AgCl is a wide-gap material whose energy gap is 3.2 eV.

Ag3AsS3 has a wider energy gap (2.0 eV) than AgHgAsS3 (1.9 eV).

Take the energy gap of Ag2O to be around 1.2 eV.